Experimental results

formula	unit cell (experimental)
C7H2Br3N (P21/m, 173 K)	16.62 Å³ per atom
C20H12Br2N4O4 (Cc, 293.1 K)	a = 11.369 Å, b = 9.356 Å, c = 18.41 Å
TaC (Fm-3m)	a = 4.445 Å
Rb2KCoF6 (Fm-3m, powder)	a = 8.8 Å
BH4C3O2 (P-1, 293 K)	9.30 Å³ per atom
CsEuS2 (P63/mmc)	a = 4.131 Å
Ni31Si12 (P321, trigonal P321)	a = 6.671 Å
C9H4N2O (P21/c, 296 K)	10.16 Å³ per atom